How wide is the bandgap in Cu2.10Zn1.02Ge0.77Si0.20Se4? It's 1.41 eV. Cs₅Cu₃Cl₆I₂ ($E_g$ = 3.74 eV) is a wide-gap material. Cu₂Lu has no bandgap: it is a metal. For Sr₂InO₃CuS, the bandgap is approximately 2.29 eV.